KSmGeSe₄ has a 2.2 eV band gap.

KHgAs exhibits a band gap of around 0.14 eV.